What is the band gap of GdMo6Se8? It has none, as it is a metal.

MnSb2Se4 is a narrow-gap material. Its band gap is approximately 0.31 eV.

What is the band gap of CuSeTe? It has none, as it is a metal.

Going from Ba3Sn0.87Bi2.13Se8 to AgCd2GaSe4, the band gap rises from 0.79 eV to 1.7 eV.

It takes 1.02 eV to lift an electron across the band gap of CuInSe2.

The band gap in Li0.5Ag0.5GaSe2 amounts to 2.2 eV.

TaAgSe2O7 is a wide-gap material. Its band gap is about 3.55 eV.

Take the band gap of Cd0.56Mg0.44Se to be around 2.7 eV.

The conduction band of Na8Mn2(Ge2Se6)2 lies 1.95 eV above its valence band.